- C24H20AsI (I-4, 294 K): unit cell (experimental) a = 12.17 Å, c = 6.88 Å, 11.1 Å³ per atom
- Mn3GaN0.92 (Pm-3m, 10 K): unit cell (experimental) a = 3.9 Å
- HfRhGe (P-62m, powder): unit cell (experimental) a = 6.59 Å, c = 3.88 Å
- P2Pb3O8 (C2/c): unit cell (experimental) 15.1 Å³ per atom
- VS4 (C2/c): unit cell (experimental) c = 6.78 Å
- MoPt2 (Immm): unit cell (experimental) a = 2.77 Å, b = 3.94 Å, c = 8.3 Å, 15.1 Å³ per atom
- NaDyGeO4 (Pnma, polycrystal, 295 K): unit cell (experimental) a = 11.44 Å, b = 6.48 Å, c = 5.28 Å
- YTaO4 (P2/c): unit cell (experimental) b = 5.45 Å
- Rb2Si3SnO9 (P63/m): unit cell (experimental) a = 6.94 Å, c = 10.04 Å, 14.0 Å³ per atom
- Fe0.79Cr0.21Sb2 (Pnnm): unit cell (experimental) a = 5.88 Å, b = 6.61 Å, c = 3.2 Å
- GaN (P63mc, film): unit cell (experimental) a = 3.2 Å, c = 5.18 Å
- PbWO4 (P21/c): unit cell (experimental) b = 4.98 Å
- ScBrO (Pmmn): unit cell (experimental) a = 3.55 Å, b = 3.95 Å, c = 8.7 Å
- C10H8CdCl2N2 (Pban, 293 K): unit cell (experimental) a = 11.75 Å, b = 12.07 Å, c = 3.77 Å, 11.6 Å³ per atom
- Eu0.4La0.6Pd3 (Pm-3m, cubic Cu3Au type): unit cell (experimental) a = 4.17 Å
- Mg2NbN3 (Fm-3m): unit cell (experimental) a = 4.37 Å